The forbidden gap is 2.62 eV for Rb3Bi2Br9, 3.6 eV for bismuth oxyfluoride, 1.26 eV for KBi3S5, 3.2 eV for BiOIO3, 3.5 eV for SrBiClO2 and 1.76 eV for BiOBr0.375I0.625.